Eg(gallium antimonide) = 0.7 eV. What is the band gap of BiSbYO4Cl? It is 2.35 eV. With a band gap of about 0.9 eV, KSb is a semiconductor. For Na(FeSb3)4, the band gap is zero.